Task: give the experimental result for Rb2PtC4N4 (Imma).
Answer: unit cell a = 7.438 Å, b = 11.143 Å, c = 11.19 Å, 21.08 Å³ per atom

Task: give the experimental result for LuCuW2O8 (P2/c).
Answer: unit cell 12.02 Å³ per atom

Task: give the experimental result for LiAlPHO5 (P-1).
Answer: unit cell 8.90 Å³ per atom

Q: What unit cell has been measured for LaMgGa (P-62m)?
A: a = 7.602 Å, c = 4.596 Å, 25.56 Å³ per atom.